| Material | Eg (eV) |
|---|---|
| IrSe2 | 1.0 |
| GeIrTi | 0 |
| ZrIr2 | 0 |
| IrI3 | 1.49 |
| KBi3S5 | 1.26 |
| K2Fe4O7 | 1.44 |